BiOCl
Bandgap: 3.22 eV

Ba₃S(GeOS₃)
Bandgap: 3.63 eV

LaNbO₄
Bandgap: 4.35 eV

Ca₂SnO₄
Bandgap: 5.05 eV